| Compound | Band gap (eV) |
|---|---|
| KHfCuSe3 | 1.3 |
| tin(II) selenide (SnSe) | 0.9 |
| Sm4Se3O4 | 1.9 |
| CdLa2O2Se2 | 3.3 |
| Zn5CdSe6 | 2.43 |
| YCuOSe | 2.58 |
| CuInS0.4Se1.6 | 0.99 |
| cadmium gallium selenide | 2.43 |
| ZnCd2Se3 | 1.99 |
| Pd3Bi2Se2 | 0 |